YCo9Si4 is a metallic conductor, and has no band gap.

Ir2Si2Th has a band gap of 0 eV. It is a metal.

AgGaSiSe4 is known to have a band gap of approximately 2.63 eV.

LiGaSiS4 is a wide-gap material with a band gap of 4.11 eV.